Pd₂ZrIn has no bandgap: it is a metal.

Pd₁₇Se₁₅ has no bandgap: it is a metal.

Pd₃B is a metal ($E_g$ = 0 eV).

What is the bandgap of Pd₁₆S₇? It has none, as it is a metal.

How wide is the bandgap in PdSSe? It's about 0.65 eV.

What is the bandgap of UPd₂Sn? It has none, as it is a metal.